Reported measurements

[lab-measured] SmNiO3 (Pnma, powder): bulk modulus = 167 GPa
[lab-measured] H2 (P63/mmc): bulk modulus = 0.17 GPa
[lab-measured] Si(NiO2)2 (Pnma): bulk modulus = 164 GPa
[lab-measured] NaBSi3O8 (P-1, triclinic feldspar, B ordered in T1o, 300 K): bulk modulus = 70 GPa
[lab-measured] YbPd (Pm-3m, 295 K): bulk modulus = 47 GPa
[lab-measured] SiO2 (C2/c, coesite (monoclinic)): bulk modulus = 96 GPa
[lab-measured] Cd(HO)2 (P-3m1, powder, 300 K): bulk modulus = 38 GPa
[lab-measured] Li2O (Fm-3m, powder, antifluorite (alpha)): bulk modulus = 75 GPa
[lab-measured] Xe (Fm-3m): bulk modulus = 3.6 GPa
[lab-measured] DyH3 (P-3c1): bulk modulus = 82 GPa
[lab-measured] Mg2FeH6 (Fm-3m, powder): bulk modulus = 75 GPa
[lab-measured] PbS (Fm-3m): bulk modulus = 53 GPa
[lab-measured] Fe3C (Pnma, powder, orthorhombic cementite, 300 K): bulk modulus = 179 GPa
[lab-measured] MgCr2O4 (Fd-3m, spinel): bulk modulus = 189 GPa
[lab-measured] Sb2O3 (Pccn, powder, orthorhombic beta (valentinite), 300 K): bulk modulus = 40 GPa
[lab-measured] SnO (P4/nmm, powder): bulk modulus = 35 GPa